Values from experiment

| compound | longitudinal speed of sound [km/s], lab-measured |
|---|---|
| CuGaTe2 (I-42d) | 3.8 |
| W (Pm-3n, film) | 4.9 |
| Mn2GeO4 (Imma, polycrystal, 97.9% dense) | 7.2 |
| PbS (Fm-3m, from the elastic moduli and density) | 3.6 |
| CaCO3 (R-3c) | 6.5 |
| Y3Al5O12 (Ia-3d) | 8.6 |
| CrAgSe2 (R3m, at room temperature, by the ultrasonic pulse-echo method) | 3.6 |
| Sr3GaSb3 (P21/c, polycrystal, 98% dense, 300 K) | 3.8 |
| RbI (Fm-3m, at 298 K) | 2.2 |